Table 2. Bandgap of some solids
Material	Eg (eV)
ZnP2 (P41212)	2.21
ZnO	3.35
Cu2.07Zn1.06Ge0.86Si0.10Se4	1.36
LaZn3P3	0.4
Li2ZnGeSe4	2.5
ZnCN2	4.32